SrY2O4 (E_g = 6.1 eV) is an insulator.

LiNb0.11Ta0.89O3 is a wide-gap material. Its energy gap is around 4.01 eV.